| Crystal | E_g (eV) |
|---|---|
| As3W2 | 0 |
| silicon arsenide | 1.45 |
| As0.7P0.3 | 0.28 |
| In3As1.989P1.011 | 0.7 |
| cobalt diarsenide | 0.35 |
| K2SnAs2S6 | 1.89 |
| ThAsSe | 0 |
| GaAs0.2Sb0.8 | 0.68 |
| IrSi3As3 | 1.2 |
| arsenic (As) | 0.3 |